Rb4GeP4S12 has a bandgap of approximately 3.0 eV.

RbCl has a wider bandgap (8.29 eV) than RbTb2CuSe4 (1.62 eV).

It takes 1.0 eV to lift an electron across the bandgap of Rb3Sb.

RbAgSe4 possesses a bandgap of about 1.58 eV.

SrRbFe4As4 is a metal (Eg = 0 eV).